Band gap
- Ti0.95Sb0.05O2: 3.1 eV
- Ca3AlSb3: 0.65 eV